{"formula": "GaP (P63mc, nanostructure): Upper bound on the In fraction x in wurtzite InxGa1-xP at which the gap changes, with rising x, from pseudo-direct (Γ8c-Γ9v) to direct (Γ7c-Γ9v); the crossover lies between x = 0.28 and 0.41, each ± 0.04", "source": "experimental", "value [In fraction x]": 0.41}